CuInS2 is a semiconductor with a band gap of 1.53 eV.

In has a band gap of 0 eV. It is a metal.

Ga0.5In0.5As's band gap is 0.72 eV.

The conduction band of NaInS2 lies 2.3 eV above its valence band.